The band gap is 1.55 eV for Sn3N4 and 1.98 eV for LiZnN.